For Cs3Bi2Br6.75Cl2.25, Eg = 2.67 eV.

Cs3Bi1.34Sb0.66Br9 has a band gap of around 2.49 eV.